According to lab measurements, Ba1.8Eu0.2ZnSb2 (Ibam, 300 K) has a hole mass of 0.68 m_e.
According to lab measurements, Pb0.81Sn0.19Se (Fm-3m, 4.2 K) has a hole mass of 0.008 m_e.
In the laboratory, Pb0.84Sn0.16Se (Fm-3m, 4.2 K) shows a hole mass of 0.004 m_e.
According to lab measurements, TlSe (I4/mcm) has a hole mass of 0.6 m_e.
According to lab measurements, Te (P3121, along c) has a hole mass of 0.22 m_e.
In the laboratory, CdAs2 (I4122, along c) shows a hole mass of 0.094 m_e.
According to lab measurements, SnSe (Pnma, orthorhombic Pnma layered, along c, 20 K) has a hole mass of 0.16 m_e.
According to lab measurements, GaSe (P63mc, film, 1 layer, in the basal plane) has a hole mass of 2.16 m_e.
According to lab measurements, EuMg2Bi2 (P-3m1) has a hole mass of 0.32 m_e.
In the laboratory, As (Cmce, orthorhombic black-phosphorus type, along c, 90 K) shows a hole mass of 0.4 m_e.
According to lab measurements, Ba1.7Eu0.3ZnSb2 (Ibam, 300 K) has a hole mass of 1.07 m_e.
According to lab measurements, C (Fd-3m, diamond, light holes) has a hole mass of 0.26 m_e.
According to lab measurements, WSe2 (P63/mmc, monolayer, 1H monolayer) has a hole mass of 0.42 m_e.
According to lab measurements, SrSi2 (P4132) has a hole mass of 0.171 m_e.